Experimental results

Task: give the experimental result for ZnO (P63mc, film, room-temperature ellipsometry).
Answer: band gap 3.37 eV

Q: What band gap has been measured for Al2GaN3 (P63mc, optical transmittance and reflectance)?
A: 4.87 eV.

Task: give the experimental result for CsHf0.5W1.5O6 (Fd-3m, diffuse reflectance).
Answer: band gap 3.5 eV

Q: What band gap has been measured for Mo0.91W0.09Te2 (P63/mmc, room-temperature photoluminescence peak)?
A: 0.98 eV.